Sr18Ge9O5S31 is a wide-gap material. Its gap is 3.61 eV.

Cs2Sb2Sn3S10's gap is 2.34 eV.

The conduction band of HfS1.66Se0.34 lies about 1.73 eV above its valence band.

RbCuZrS3 is characterized by a gap of 1.44 eV.

It takes approximately 1.46 eV to lift an electron across the gap of ZrSSe.

How wide is the gap in Rh2S3? It's 0.8 eV.